Cs₃Sb₂I₉ is characterized by a gap of 2.04 eV.

CsInTe₂ (E_g = 2.16 eV) is a semiconductor.

Cs₂NaVCl₆ has a 2.64 eV gap.

What is the gap of CsHgNCl₂O₃? It is about 3.1 eV.

Cs₂LiYBr₆ is characterized by a gap of about 5.7 eV.

What is the gap of CsI₃? It is 1.79 eV.

The conduction band of CsMgI₃ lies 4.8 eV above its valence band.

The gap in Cs₂HgGe₃S₈ amounts to about 3.27 eV.

Cs₃Bi₂Br₉ has a 2.54 eV gap.

Cs is a metal (E_g = 0 eV).